{"formula": "MnF2 (P42/mnm, film, 30 nm): Approximate Mn fraction x above which Ni-substituted MnF2 (MnxNi1-xF2) keeps the uniaxial c-axis antiferromagnetic order of pure MnF2, that is, up to about 20% Ni on the Mn sites; with more Ni (x = 0.7 and 0.6) the antiferromagnetic order is oblique, tilted away from c", "source": "lab-measured", "value [Mn fraction x in MnxNi1-xF2]": 0.8}